The accepted value for the forbidden gap of SmOCl is about 4.74 eV. The accepted value for the forbidden gap of Gd₃WO₆Cl₃ is approximately 3.65 eV.